The gap is 4.01 eV in LiNb0.11Ta0.89O3, against 2.4 eV in copper(II) tantalate (CuTa2O6).

Rubidium lanthanum tantalate is a wide-gap material whose gap is approximately 3.88 eV.

Ta3Pt has no gap: it is a metal.

Take the gap of Nb0.78Ta0.22CuO3 to be 1.97 eV.

Ta5Ge3 has no gap: it is a metal.